AgF2
Band gap: 2.2 eV

K2Ag2Sn2S6
Band gap: 2.43 eV

Ag2PbGeS4
Band gap: 1.68 eV

AgIn(WO4)2
Band gap: 3.12 eV